The gap of Ge2Pd2Yb is 0 eV, as it is metallic. LaYbS3 and YbTe have gaps of 1.6 and 1.8 eV, respectively. For CsYbZnS3, the gap is 2.61 eV. The accepted value for the gap of CeYbS3 is about 1.3 eV. With a gap of about 2.5 eV, ZnYb2S4 is a semiconductor.